KSrPS4 is known to have a bandgap of around 3.92 eV.

The bandgap of K2PdC2 is about 2.55 eV.

KHg2 has no bandgap: it is a metal.

What is the bandgap of elemental potassium? It has none, as it is a metal.

For KBe2BO3F2, the bandgap is 8.43 eV.

K2BaSnS4 is known to have a bandgap of 3.09 eV.